Another example is Na0.35K0.65AsSe2, with an energy gap of approximately 2.01 eV. Pb0.91Ge0.09Se ($E_g$ = 0.28 eV) is a narrow-gap material.